For CeVO4, the band gap is around 1.8 eV.

CeN is a metal ($E_g$ = 0 eV).

CeZn3P3 is a narrow-gap material with a band gap of 0.37 eV.

CeBe13 has no band gap: it is a metal.

CePtSi is metallic, so its band gap is 0 eV.

Going from CeSbSe2O to KCeSe4, the band gap rises from 0.6 eV to 1.59 eV.

CeCu3Al2 is a metallic conductor, and has no band gap.

Ce3Al11 is a metallic conductor, and has no band gap.

Ce5Si3 is metallic, so its band gap is 0 eV.